OsP₂ exhibits a band gap of about 1.2 eV. YFe₄P₁₂ has a band gap of 0 eV. It is a metal. BaGe₇P₁₂ is a semiconductor with a band gap of 1.6 eV. The accepted value for the band gap of CsCuPSe₃ is about 2.44 eV. The valence and conduction bands of Cs₃AuP₂Se₈ are separated by 2.24 eV. Take the band gap of Mg₂PN₃ to be about 5.0 eV.